The accepted value for the energy gap of Cs3Bi2Cl9 is 3.28 eV.

For Cs2AgTlCl6, the energy gap is 1.96 eV.